MoC0.5
Energy gap: 0 eV

C₁₆H₂₂Br₆F₂N₂Sn
Energy gap: 2.58 eV